The band gap of HoB6 is 0 eV, as it is metallic. Cr2B is a metallic conductor, and has no band gap.